Band-gap energy
- CeBe13: 0 eV
- CeCrB4: 0 eV